Table 3. Band gap of some solids
Material	Eg (eV)
AgIn₅S₈	1.8
In₂S₃	2.0
In0.7Ga0.3As	0.58
Cu₃Cd₂In₃S₈	1.43
In0.821Ga0.179As	0.54
Al0.08In1.92Se3	1.8
Sr₂InO₃CuS	2.29
CeIn₃	0
Ga0.2In0.8P	1.54
LiInO₂	4.0